Table 2. Band-gap energy of some solids
Material	Eg (eV)
NiPS3	1.6
PbTe0.6Se0.35S0.05	0.31